The forbidden gap is 0.46 eV for Ca₂Pb, 1.48 eV for Pb₉Sb₂₂S₄₂, 0 eV for SrPb₃ and 1.6 eV for Pb₄SeBr₆.